Experimental results

| composition | unit cell, measured |
|---|---|
| NaBrO3 (P213, 295 K) | a = 6.707 Å |
| AgH16PbC6I3N2 (P21/c, 223 K) | 13.78 Å³ per atom |